- LaCrO3 (Pnma, powder): Ordered moment per Cr atom in G-type antiferromagnetic orthorhombic LaCrO3 under 2.17 GPa of pressure, extrapolated to 0 K with a Brillouin function: value (experimental) 3 muB
- V3S4 (C2/m, powder, 1.9 K): Average ordered antiferromagnetic moment per cation in the half-vacant layer (76% Fe, the rest V) at 1.9 K, in V3S4 with one third of the V replaced by Fe (FeV2S4): value (experimental) 1.86 muB
- KMnF3 (Pm-3m, powder, 4.2 K): Ordered moment per Mn atom at 4.2 K in the G-type antiferromagnetic state (each Mn antiparallel to its six nearest Mn neighbours); at this temperature the F octahedra are slightly tilted, while the Mn atoms keep their cubic arrangement: value (experimental) 5.06 muB
- Mn3Sn (P63/mmc, powder, 5 K): Ferromagnetic (c-axis) component of the ordered moment per Mn/Fe atom, averaged over the site, at 5 K in canted Mn2FeSn (one third of the Mn replaced by Fe): value (experimental) 1.4 muB
- CeB6 (Pm-3m, powder, 1.4 K): Antiferromagnetically ordered moment per rare-earth site (average over Ce and Nd) at about 1.4 K in Ce0.8Nd0.2B6, with 20% of Ce replaced by Nd, assuming a double-k structure with equal moments: value (experimental) 0.77 muB
- CeSi2Pt (Cmcm, 0.3 K): Averaged ordered Ce moment in the spin-density-wave state of CePtSi2 under 0.4 GPa of hydrostatic pressure (compression, not biaxial strain), near 0.3 K. It falls with pressure, from 0.45(5) muB at ambient pressure to 0.24(3) muB: value (experimental) 0.24 muB
- MnAl (P4/mmm, polycrystal, 295 K): Room-temperature saturation moment per two-atom cell (one MnAl) in the ferromagnetic state of L10 MnAl, normalised to the L10 phase fraction; it did not rise towards the stoichiometric composition among samples of 47 to 55 at% Mn: value (experimental) 1.8 muB
- CsVBr3 (P63/mmc): Low-temperature ordered moment of one V atom in the antiferromagnetic state (spins antiparallel from one V plane to the next along c, 120° triangular arrangement within a plane), against 3 muB for a full S = 3/2 spin: value (experimental) 1.87 muB
- SrFeO3 (Pm-3m): Spin moment of one Ni atom substituting for Fe in ferromagnetic cubic SrFe1-xNixO3, from magnetic circular dichroism sum rules (Fe carries 3.70 muB in the same measurement; x isn't stated, but the result is compared with x = 0.4): value (experimental) 1.26 muB
- MnGePd (P-62m, 6 K): Saturation magnetic moment of ferromagnetically ordered hexagonal MnPdGe at 6 K, per formula unit (one Mn atom): value (experimental) 3.5 muB
- CrAu4 (I4/m): Size of the local magnetic moment per Cr atom (one per formula unit) in antiferromagnetic, chemically ordered CrAu4; tabulated as the experimental m_s, separately from the paramagnetic effective moment, and not a net magnetisation: value (experimental) 3.2 muB
- Fe3N (P6322): Low-temperature saturation moment per Fe atom in ferromagnetic ε-Fe3N, from magnetisation measurements: value (experimental) 2 muB
- FeAgO2 (P63/mmc, 1.5 K): Amplitude of the ordered Fe moment along c (the long axis of the ellipse) in the elliptical proper-screw ground state of 2H-AgFeO2 at 1.5 K, which propagates within the triangular Fe planes: value (experimental) 3.2 muB
- Fe2O3 (R-3c, 77 K): Size of the ordered magnetic moment per Fe atom at 77 K in the collinear antiferromagnetic state of hematite (below the Morin transition, spins along the hexagonal c axis): value (experimental) 4.9 muB
- MnF3 (C2/c): Ordered magnetic moment of one Mn atom (magnitude) in the A-type antiferromagnetic ground state of MnF3, in which spins are parallel within a layer and opposite in adjacent layers: value (experimental) 4 muB
- FePd3 (Pm-3m): Ordered magnetic moment on one Fe atom of L12-ordered (Pm-3m) FePd3, the unchanged phase; the chemically disordered fcc phase (A1, Fm-3m) has 2.98 muB in the same table: value (experimental) 3.1 muB
- Sr2Fe2S2OF2 (I4/mmm, powder): Low-temperature ordered moment per Fe atom in antiferromagnetic Sr2F2Fe2OS2, lying in the Fe plane, for the non-collinear two-k structure of perpendicular antiferromagnetic Fe-O-Fe chains that the authors favour (a collinear model fits the diffraction equally, with an average of 2.35 muB): value (experimental) 3.3 muB
- CoPt3 (Pm-3m): Ordered magnetic moment on each Co atom in ferromagnetic, chemically ordered (L1_2) CoPt3: value (experimental) 1.64 muB
- Mn3Sn (P63/mmc, 300 K): Ordered moment per Mn atom in the non-collinear inverse triangular (120°) antiferromagnetic state at 300 K, refined in magnetic space group Cm'cm' (Cmc'm' gives 2.53 muB): value (experimental) 2.54 muB
- Mn3Ge (P63/mmc, powder): Approximate low-temperature ordered moment per Mn atom under 2.25 GPa of hydrostatic pressure, and unchanged at 3.6 GPa (down from 2.52 muB at ambient pressure): value (experimental) 2.34 muB
- NiO (Fm-3m, powder, 2 K): Size of the ordered magnetic moment of each Ni atom at 2 K in the type-II antiferromagnetic state (ferromagnetic (111) planes alternating in sign): value (experimental) 1.94 muB
- Al(FeB)2 (Cmmm, powder, 2 K): Saturation moment at 2 K per transition-metal atom (Fe/Mn average) with Mn on 19% of the Fe sites; 1.19 muB without Mn: value (experimental) 1.12 muB
- Zr(MnGe)6 (P6/mmm, powder, 2 K): Total ordered moment per Mn atom at 2 K in the double-cone antiferromagnetic state (ferromagnetic (001) Mn planes stacked + - - +, moments about 6° from c): value (experimental) 2.15 muB
- ScFeGe (P-62m, 4 K): Ordered magnetic moment per formula unit (one Fe atom) in the helical ground state of ScFeGe, wavevector (0 0 0.193), with the moments lying in the ab plane: value (experimental) 0.53 muB
- MnSO4 (Cmcm, powder, 4.2 K): Total ordered moment of each Mn2+ ion in antiferromagnetic MnSO4 at 4.2 K (cone spiral based on ferromagnetic (001) sheets antiparallel to adjacent sheets): value (experimental) 4.8 muB
- Co (Fm-3m, film): Spin moment per Co atom in L1_0-ordered CoPt, the stack of one Co plane and one Pt plane alternating along [001] (n = 1): value (experimental) 1.75 muB
- Mn3Pt (Pm-3m, powder, 77 K): Ordered moment per atom (±0.4 muB), averaged over Mn and Fe, at 77 K in triangular antiferromagnetic Mn2.76Fe0.21Pt1.03 (Fe on about 7% of the Mn sites), against 3.0±0.3 muB per Mn in undoped Mn3Pt: value (experimental) 2.4 muB
- FeSe (Cmme): Ordered moment per Fe atom in the pressure-induced stripe antiferromagnetic state at 2.64 GPa (quasi-hydrostatic), 3-20 K (no magnetic order at ambient pressure): value (experimental) 0.25 muB
- La2Co2Se2O3 (I4/mmm, powder): Ordered magnetic moment per Co atom in the antiferromagnetic state of La2Co2O3Se2 (propagation vector (1/2, 1/2, 0)): value (experimental) 3.29 muB
- MnPd3 (I4/mmm, powder, 78 K): Ordered moment per Mn atom in antiferromagnetic MnPd3 at 78 K, fitted with no moment on Pd: value (experimental) 4.1 muB
- Fe3N (P6322, nanostructure, 2 K): Average saturation moment per Fe atom at 2 K in ferromagnetic ε-Fe3N nanoparticles about 15 nm across: value (experimental) 1.5 muB
- Fe (Im-3m, powder): Magnetic moment on a Pd atom dissolved in bcc Fe, constant over the bcc range of 0-26 at.% Pd, as inferred from saturation magnetization together with Mössbauer spectra (positive = parallel to the Fe moments): value (experimental) 0.35 muB